Table 6. Bandgap of some solids
Material	E_g (eV)
CeNi₉Si₄	0
Ce₄Se₃O₄	1.69
Ce₃Pt₃Sb₄	0.08
Ce₃PtIn₁₁	0
CeAu₂Si₂	0
CeCo₃B₂	0